Laboratory data

Task: give the experimental result for SiC (P63mc, 4-layer polytype, in the basal plane, 300 K).
Answer: refractive index 2.6

Q: What refractive index has been measured for OCS (R3m, film, at 670 nm, 50 K)?
A: 1.6.

Q: What refractive index has been measured for MgSiO3 (Pbca, powder, at 589 nm, least principal value)?
A: 1.6.

Task: give the experimental result for Ca0.38Sr0.31Ba0.31F2 (Fm-3m, at 633 nm).
Answer: refractive index 1.5

Q: What refractive index has been measured for Y3Al5O12 (Ia-3d, at 2000 nm)?
A: 1.8.

Task: give the experimental result for HgS (P3121, at 620 nm, along c, 295 K).
Answer: refractive index 3.3

Q: What refractive index has been measured for ZnS (P63mc, at 1400 nm, in the basal plane, 295 K)?
A: 2.3.

Q: What refractive index has been measured for BN (P63/mmc, at 1000 nm, along c)?
A: 1.5.

Q: What refractive index has been measured for SrBr2(H2O)6 (P321, at 589 nm, along c)?
A: 1.5.

Q: What refractive index has been measured for LaScO3 (Pnma, film, at 400 nm)?
A: 2.1.

Task: give the experimental result for Na2C2O4 (P21/c, at 589 nm, middle principal value).
Answer: refractive index 1.5

Q: What refractive index has been measured for K2PtF6 (P-3m1, powder, at 589 nm, in the basal plane)?
A: 1.5.